Another example is LuVO4, with an energy gap of approximately 3.8 eV. With an energy gap of 7.6 eV, LiBr is an insulator. It takes 12.65 eV to lift an electron across the energy gap of LiCaAlF6. The energy gap of Li2In2SiSe6 is around 2.54 eV. Li2SrSiS4 is characterized by an energy gap of 3.94 eV. LiTa3(Bi2O7)2's energy gap is 3.5 eV. The energy gap of LiVCuO4 is about 2.15 eV. The accepted value for the energy gap of Li2EuGeS4 is approximately 2.54 eV. Li2SrGeS4 is known to have an energy gap of approximately 3.75 eV. LiSi2N3 has an energy gap of approximately 6.4 eV.